Laboratory data

| formula | unit cell, experimental |
|---|---|
| C7H7Br (P21, 150 K) | 11.23 Å³ per atom |
| C2H9N4O4P (Cc, 293 K) | a = 6.699 Å, b = 6.842 Å, c = 16.354 Å |
| SrLuCuSe3 (Cmcm) | a = 4.05 Å, b = 13.457 Å, c = 10.402 Å |
| Co3Mo3N (Fd-3m, powder, 295 K) | a = 11.024 Å |
| AgLuS2 (Fm-3m) | a = 5.479 Å |
| V0.994Fe0.006H2O3 (C2/c) | b = 3.95 Å |
| FeC4O4N18H12 (P21/c, 296 K) | 9.56 Å³ per atom |
| CuB2S4O16 (P-1, 300 K) | 11.75 Å³ per atom |